[experimental] BaClF (P4/nmm, powder): Pressure derivative of the bulk modulus, dB/dP, under hydrostatic compression at room temperature; positive means that the crystal stiffens under pressure: value = 5.2 1